Laboratory data

According to lab measurements, Ni3.04Al0.88Ta0.08 (Pm-3m, 5 K) has an elastic constant C12 of 154 GPa.
According to lab measurements, HfN (Fm-3m, 295 K) has an elastic constant C12 of 119 GPa.
In the laboratory, NaBr (Fm-3m, 4.2 K) shows an elastic constant C12 of 9.9 GPa.
In the laboratory, EuO (Fm-3m) shows an elastic constant C12 of 42 GPa.
According to lab measurements, Gd (P63/mmc) has an elastic constant C12 of 26 GPa.
According to lab measurements, Al2FeO4 (Fd-3m) has an elastic constant C12 of 182 GPa.
According to lab measurements, Fe3.94Ni3.06 (Fm-3m) has an elastic constant C12 of 142 GPa.
According to lab measurements, Fe0.21Ni0.79 (Fm-3m) has an elastic constant C12 of 143 GPa.